Ba3Sc2Ag2Se2O5
Band-gap energy: 2.58 eV

In1.2Ga0.8HgSe4
Band-gap energy: 1.79 eV

Sn2SbS1.8Se0.2I3
Band-gap energy: 1.6 eV

CuGa0.75In0.25Se2
Band-gap energy: 1.46 eV

HfS1.66Se0.34
Band-gap energy: 1.73 eV

germanium(II) selenide (GeSe)
Band-gap energy: 1.16 eV

silver selenite
Band-gap energy: 3.72 eV

Pb4SeBr6
Band-gap energy: 1.6 eV

ZnLa2Se4
Band-gap energy: 1.86 eV

KPbBiSe3
Band-gap energy: 0.58 eV